It takes about 4.7 eV to lift an electron across the band gap of LiTaO3.

The conduction band of Ca3GeO lies 0.8 eV above its valence band.

KZn2BO3Br2 ($E_g$ = 5.93 eV) is an insulator.

It takes about 1.35 eV to lift an electron across the band gap of HoMnO3.

Cu2PbO2 is a semiconductor with a band gap of 1.7 eV.

For La2CrO6, $E_g$ = 2.39 eV.

Zn2TiO4 is a wide-gap material. Its band gap is about 3.44 eV.

For V2O3, the band gap is 0.6 eV.

Lu2SiO5 is known to have a band gap of 6.6 eV.

Ti0.96Cu0.04O2's band gap is 3.06 eV.